Table 6. Gap of some solids
Material	Eg (eV)
Ba3Sc0.5In1.5O5Cu2S2	2.09
Ba2GdSbO6	4.46
barium orthoplumbate	1.7
Cu2BaSnSe2S2	1.63
BaZrN2	1.97
barium pyrovanadate (Ba2V2O7)	3.09